## GaSe (R3m, 298 K): Slope of the band gap (room-temperature photoluminescence peak) with biaxial strain in the (0001) plane, tensile strain positive: the gap falls by 275.4 meV for each 1% of tension
Experimental results
value: -275.4 meV per % biaxial strain